For Sr₂MgWO₆, the forbidden gap is 3.6 eV.

Eg(SrZnSiSe₄) = 1.93 eV.